The forbidden gap in KFeS₂ amounts to 0.35 eV.

The valence and conduction bands of FeSi₂ are separated by about 0.85 eV.

Eg(CeFe₄P₁₂) = 0.13 eV.

For RbFe₂As₂, the forbidden gap is zero.

Fe₃Si is a metallic conductor, and has no forbidden gap.

ZnFe₄CoO₈ is a semiconductor whose forbidden gap is 1.31 eV.